NbSe2 is a metal, with no gap.

The valence and conduction bands of Na0.75Cu0.25In5S8 are separated by 1.85 eV.